Band gap
- SrCdGeSe₄: 1.9 eV
- Zn0.05Cd0.95S: 2.48 eV
- Cd0.9716Zn0.0284Te: 1.53 eV
- Pb0.1Cd0.9I2: 2.96 eV